Some typical values of the band gap are 0 eV for PrCu₂Si₂, 0.26 eV for RuSi, 5.0 eV for Si₂Al₄O₄N₄, 4.43 eV for Ba₂Si₅N₈, 3.04 eV for Cu₂ZnSiS₄ and 4.35 eV for Sr₂SiS₄.